Table 3. Gap of some solids
Material	$E_g$ (eV)
Zn3V2TeO10	2.96
Ag0.5In0.5ZnS2	1.95
ZnTe	2.26
Cd0.9716Zn0.0284Te	1.53
PrZnAsO	1.9
ZnCd3O4	2.8
Eu(ZnAs)2	1.12
MgZn2	0
Zn2PN3	3.7
ZnTm2S4	3.6